What is the band gap of Sr0.97La0.03TiO3? It is around 3.12 eV.

TiOsP is metallic, so its band gap is 0 eV.